K3Ta2AsS11 is known to have a band gap of approximately 2.21 eV. La3Ge2S8I is a wide-gap material with a band gap of 3.1 eV. The conduction band of Gd2SO2 lies about 4.6 eV above its valence band. What is the band gap of Li4MgGe2S7? It is 4.12 eV.